Reported measurements

CePd2Si2 (I4/mmm, ThCr2Si2-type tetragonal, for Ce) was studied experimentally, and its ordered moment equals 0.62 μB.
Sr3Ir2O7 (C2/c, monoclinic bilayer Ruddlesden-Popper, for Ir) was studied experimentally, and its ordered moment equals 0.36 μB.
CrPSe3 (C2/m, powder, for Cr, 25 K) was studied experimentally, and its ordered moment equals 3.2 μB.
MnNiSi (Pnma, for Mn) was studied experimentally, and its ordered moment equals 2.7 μB.
CsMnBr3 (P63/mmc, extrapolated to 0 K, by neutron scattering, for Mn) was studied experimentally, and its ordered moment equals 3.3 μB.
DyMn2O5 (Pbam, orthorhombic Pbam (weakly distorted to Pm), LT commensurate magnetic phase, for Dy, 2 K) was studied experimentally, and its ordered moment equals 7.47 μB.
MnCo1.56Ge0.44 (P63/mmc, powder, hexagonal Laves, 2x2x1 superstructure of MgZn2 type, for Mn, 1.8 K) was studied experimentally, and its ordered moment equals 3.06 μB.
NdMg3 (Fm-3m, at 2 K, by neutron diffraction, for Nd) was studied experimentally, and its ordered moment equals 1.3 μB.
As measured, Ba2YReO6 (Fm-3m, powder, for Re, 6 K) is found to have an ordered moment of 0.47 μB.
FeGe (P213, cubic B20, for Fe) was studied experimentally, and its ordered moment equals 1 μB.
YMnO3 (P63cm, powder, for Mn, 10 K) was studied experimentally, and its ordered moment equals 3.3 μB.
TbMnSi (P4/nmm, powder, for Tb, 2 K) was studied experimentally, and its ordered moment equals 8.45 μB.
As measured, Cr0.908Fe0.092 (Im-3m, for Cr, 4.2 K) is found to have an ordered moment of 0.49 μB.
As measured, FePt (P4/mmm, film, 5 nm, L1_0 ordered, for Fe, 300 K) is found to have an ordered moment of 2.49 μB.
Sr2MnGaO5 (Ima2, powder, for Mn) was studied experimentally, and its ordered moment equals 3.16 μB.
As measured, UBi (Fm-3m, for U) is found to have an ordered moment of 3 μB.
UCu2P2 (P-3m1, for U) was studied experimentally, and its ordered moment equals 2 μB.
LiLa2RuO6 (P21/c, give or take 0.2, by neutron diffraction, for Ru) was studied experimentally, and its ordered moment equals 2.2 μB.
As measured, NpP (Fm-3m, for Np) is found to have an ordered moment of 2.2 μB.
As measured, Sr2YRuO6 (P21/c, powder, for Ru, 4.2 K) is found to have an ordered moment of 1.85 μB.
As measured, MnCoSi (Pnma, roughly, in the non-collinear state, for Mn) is found to have an ordered moment of 2.2 μB.
As measured, LaCo2P2 (I4/mmm, tetragonal, for Co) is found to have an ordered moment of 0.4 μB.
Mn(SbO2)2 (P42/mbc, powder, for Mn, 5 K) was studied experimentally, and its ordered moment equals 4.32 μB.
GdB6 (Pm-3m, for Gd) was studied experimentally, and its ordered moment equals 6.9 μB.
UPt3 (P63/mmc, for U) was studied experimentally, and its ordered moment equals 0.02 μB.
As measured, FePt3 (Pm-3m, for Fe) is found to have an ordered moment of 3.3 μB.
CdV2O4 (I41/amd, powder, for V) was studied experimentally, and its ordered moment equals 1.19 μB.
As measured, NdZn (Pm-3m, at 4.2 K, by neutron diffraction, on a single crystal, for Nd) is found to have an ordered moment of 2.52 μB.
As measured, YMn2Ge2 (I4/mmm, powder, for Mn, 2 K) is found to have an ordered moment of 2.23 μB.
MnTe (P63/mmc, at 2 K, by neutron diffraction, on a single crystal, for Mn) was studied experimentally, and its ordered moment equals 4.62 μB.
Sr2IrO4 (I41/a, tetragonal layered perovskite, for Ir) was studied experimentally, and its ordered moment equals 0.21 μB.
As measured, SrCo1.88Ni0.12As2 (I4/mmm, for Co, 2 K) is found to have an ordered moment of 0.117 μB.